Table 7. Gap of some solids
Material	E_g (eV)
InAs0.76P0.24	0.61
CeIn₃	0
thallium indium disulfide	2.2
Pd₂HfIn	0
Cd₃In₂Te₆	1.16
tetraindium triselenide	0.65
AgInS₂ (chalcopyrite)	1.9
Tl₂In₂SeS₃	2.19
CdIn₂Se₄ (α)	1.51
CePt₂In₇	0